Values from experiment

composition	highest zone-centre phonon (measured) [cm⁻¹]
ZnSe (F-43m, zincblende)	207
Mg2.84Fe0.04Al0.03Si2.02H4.09O9.09 (P31m, 295 K)	3700
Bi4Ge3O12 (I-43d, cubic eulytite, 300 K)	816
AgBi(PSe3)2 (R-3, 300 K)	461